As measured, InCuPO5 (Pnma) is found to have a unit cell of a = 7.745 Å, b = 6.61 Å, c = 7.306 Å, 11.69 Å³ per atom. As measured, Cs2Hg3Ge2S8 (P-1) is found to have a unit cell of a = 6.612 Å. C13H10N4O5 (C2, 120 K) was studied experimentally, and its unit cell equals b = 4.716 Å. As measured, ZnPH7C5N2O3 (P21/c, 293 K) is found to have a unit cell of 10.29 Å³ per atom. As measured, YCo4Si (P6/mmm, powder, hexagonal CaCu5-type, 300 K) is found to have a unit cell of a = 4.955 Å, c = 3.913 Å. H8C6O5 (C2, 20 K) was studied experimentally, and its unit cell equals 9.59 Å³ per atom. As measured, Fe5NiPt4 (P4/mmm) is found to have a unit cell of c = 3.699 Å. PrNi5Sn (P63/mmc) was studied experimentally, and its unit cell equals a = 4.929 Å. BiSbO4 (C2/c, powder) was studied experimentally, and its unit cell equals c = 5.469 Å. As measured, La3Ga3.1Al1.9SnO14 (P321) is found to have a unit cell of a = 8.21 Å, c = 5.106 Å. As measured, GeSe (Pnma) is found to have a unit cell of b = 3.81 Å. As measured, U5B24Mo10 (Pmmn) is found to have a unit cell of a = 3.118 Å, b = 17.897 Å, c = 14.585 Å, 10.43 Å³ per atom. CrNi2 (Fm-3m) was studied experimentally, and its unit cell equals a = 3.567 Å. As measured, LuVO4 (I41/amd, powder, tetragonal zircon) is found to have a unit cell of a = 7.029 Å, c = 6.236 Å. C7H7CuIN2 (P-1, 150 K) was studied experimentally, and its unit cell equals 11.64 Å³ per atom. C10H30I7N3Pb2 (Cc, 293 K) was studied experimentally, and its unit cell equals 15.10 Å³ per atom.